It takes 0.7 eV to lift an electron across the energy gap of RhTeCl.

Ge10Rh4Y5 is metallic, so its energy gap is 0 eV.